Values from experiment

composition & method & refractive index \\
\hline
ZnP2 (P41212, at 632.8 nm, in the basal plane, 293 K) & experiment & 3.3 \\
CdSO5H2 (P21/c, powder, at 589 nm, greatest principal value) & experiment & 1.6 \\
LiFePHO5 (P-1, at 589 nm, greatest principal value) & experiment & 1.9 \\
Mn2SiO4 (Pnma, at 656 nm, least principal value) & experiment & 1.8 \\